The band gap of Zn0.92Cd0.08Se is 2.61 eV. Cd2BiVO6 possesses a band gap of 2.78 eV.